PbSbO₂Br ($E_g$ = 2.67 eV) is a semiconductor.

The conduction band of Ca₂NiOsO₆ lies approximately 0.33 eV above its valence band.

It takes about 5.06 eV to lift an electron across the band gap of Na₃C₃N₃O₃.

CaFe₂O₄ is a semiconductor. Its band gap is 1.9 eV.

AgLu(MoO₄)₂ ($E_g$ = 3.08 eV) is a wide-gap material.

Ba₂In₂Si₃O₁₀S is a wide-gap material whose band gap is 4.64 eV.

LaZnPO is a semiconductor with a band gap of about 1.5 eV.

SrGe₂O₃S₂ exhibits a band gap of 3.73 eV.

$E_g$(Ba₅Ta₄O₁₅) = 3.9 eV.

CeVO₄ has a 1.8 eV band gap.